| compound | value [Fe fraction of the metal sites], experimental |
|---|---|
| FeGe (P213, powder): Approximate Fe fraction x in cubic Mn(1-x)Fe(x)Ge (so 25% Mn) at which the spin helix's wave vector falls to zero (from 0.09 per nm in FeGe), the order turns ferromagnetic-like and the magnetic chirality reverses | 0.75 |